The gap is 2.14 eV for HgEuSnS₄, 4.3 eV for BaPS₃, 0.78 eV for TlTaS₃, 2.3 eV for BaCu₂S₂, 4.35 eV for Sr₂SiS₄, 1.88 eV for BaHf0.176Zr0.824S3, 2.92 eV for CsInSnS₄, 1.88 eV for Ba4Hf1.056Zr2.944S12, 3.13 eV for Sr₂CdGe₂OS₆ and 0 eV for BaSbPt.